CeRhSi₂ is a metallic conductor, and has no band gap.

CuRh₂Se₄ has no band gap: it is a metal.

CeRhSn has no band gap: it is a metal.

LaRh₅ is a metal ($E_g$ = 0 eV).

Ta₃Rh is metallic, so its band gap is 0 eV.

Ti₂Rh has no band gap: it is a metal.